Measured properties

Researchers measured Mn4Al11 (P-1, from a kink in the susceptibility, on single crystals) and found that its Néel temperature is 65 K.